| Crystal | Eg (eV) |
|---|---|
| V₆C₅ | 0 |
| LiMgVO₄ | 3.43 |